Table 3. Bandgap of some solids
Material	Eg (eV)
NiZr2	0
ThNiAsN	0
InNi3	0
holmium nickel borocarbide	0
Li0.031Ni0.969O	3.84
YNiGe3	0
CeNi9Si4	0
trinickel boride	0
Ni4Mo	0
Cu0.9Ni0.1	0